Experimental results

- NdPO4 (P21/c, polycrystal, 298 K): thermal conductivity (measured) 3 W/(m K)
- Cu2.95SbSe4 (I-42m, 300 K): thermal conductivity (measured) 3 W/(m K)
- CuSbSe2 (Pnma, 300 K): thermal conductivity (measured) 1.5 W/(m K)
- BaWO4 (I41/a, along c, 323.15 K): thermal conductivity (measured) 2.3 W/(m K)
- Cd3As2 (I41/acd, subtracted, 350 K): thermal conductivity (measured) 0.71 W/(m K)
- Bi2TeO2 (I4/mmm, polycrystal, 96.4% dense, 295 K): thermal conductivity (measured) 0.91 W/(m K)
- AgIn5Te8 (P-42m, polycrystal, 295 K): thermal conductivity (measured) 1.1 W/(m K)
- CaCO3 (R-3c, in the basal plane, 303 K): thermal conductivity (measured) 3.2 W/(m K)
- CsPb2Br5 (I4/mcm, 295 K): thermal conductivity (measured) 0.32 W/(m K)
- CoAs2 (P21/c, polycrystal, 300 K): thermal conductivity (measured) 12 W/(m K)
- Ge0.86Sn0.14 (Fd-3m, 350 nm, 295 K): thermal conductivity (measured) 3.7 W/(m K)
- P (Cmce, along a, 295 K): thermal conductivity (measured) 86 W/(m K)
- Cd0.17Zn0.83Se (F-43m, 295 K): thermal conductivity (measured) 3.9 W/(m K)
- Pb0.9Sn0.1Te0.3Se0.7 (Fm-3m, subtracted, 295 K): thermal conductivity (measured) 0.81 W/(m K)
- In2O3 (Ia-3, 300 K): thermal conductivity (measured) 13 W/(m K)
- Lu3Al5O12 (Ia-3d, 300 K): thermal conductivity (measured) 9.6 W/(m K)